Reported measurements

According to lab measurements, Sr3Fe2O7 (I4/mmm, by magnetometry and neutron diffraction, on a single crystal) has a Néel temperature of 115 K.
According to lab measurements, Fe2Mo3O8 (P63mc, roughly, of the Fe moments, by dilatometry, on a single crystal, for Fe) has a Néel temperature of 60 K.
In the laboratory, UNi2Si2 (I4/mmm, of the U moments, for U) shows a Néel temperature of 124 K.
In the laboratory, Ba3GdRu2O9 (P63/mmc, roughly, by magnetometry and heat capacity, on a polycrystal) shows a Néel temperature of 14.8 K.
According to lab measurements, RbFe2F6 (Pnma, from the magnetic susceptibility, on a powder) has a Néel temperature of 16 K.
According to lab measurements, NdNiSn (Pnma, of the Nd moments, for Nd) has a Néel temperature of 3.1 K.
In the laboratory, DyNiSb (F-43m, of the Dy moments, by magnetic susceptibility, on a polycrystal, for Dy) shows a Néel temperature of 3.1 K.
In the laboratory, La2CoO4 (Cmce, on a single crystal) shows a Néel temperature of 275 K.
In the laboratory, ErFe2Si2 (I4/mmm, roughly, of the Er moments, by magnetic and heat capacity measurements, on a polycrystal, for Er) shows a Néel temperature of 3 K.
According to lab measurements, FeBO3 (R-3c, by vibrating-sample magnetometry, on a single crystal) has a Néel temperature of 347 K.
In the laboratory, FeH4(ClO)2 (C2/m) shows a Néel temperature of 23 K.
In the laboratory, FeTe (P4/nmm, with 2% excess iron, by SQUID magnetometry, on a single crystal) shows a Néel temperature of 67 K.
In the laboratory, NaNiF3 (Cmcm) shows a Néel temperature of 22 K.
In the laboratory, LaMn7O12 (C2/m, for the manganese on the B sites) shows a Néel temperature of 78 K.
According to lab measurements, YbAgGe (P-62m, give or take 0.05, by resistivity and heat capacity, on a single crystal) has a Néel temperature of 0.95 K.
In the laboratory, Nd2Zr2O7 (Fd-3m, give or take 0.02, by neutron diffraction, on a powder) shows a Néel temperature of 0.39 K.